Measurements on Ca2N (R-3m) yield a unit cell of a = 3.62 Å.
Measurements on ZrBr3.10 (P63/mcm) yield a unit cell of a = 6.74 Å, c = 6.305 Å.
Measurements on SbP2H18C6Cl3 (P21/c, 173 K) yield a unit cell of 11.66 Å³ per atom.
By experiment, one obtains for ZnWO4 (P2/c, powder) a unit cell of a = 4.698 Å, b = 5.722 Å, c = 4.928 Å.
Measurements on SmZn (Pm-3m) yield a unit cell of a = 3.622 Å, 23.76 Å³ per atom.
By experiment, one obtains for Sc2InRu (P4/mmm, 293 K) a unit cell of a = 3.303 Å, c = 7.052 Å, 19.23 Å³ per atom.
By experiment, one obtains for H9C4NO2 (C2/c, 100 K) a unit cell of 8.67 Å³ per atom.
By experiment, one obtains for CsPbBr3 (Pnma, 293 K) a unit cell of a = 8.244 Å, b = 11.735 Å, c = 8.198 Å, 39.66 Å³ per atom.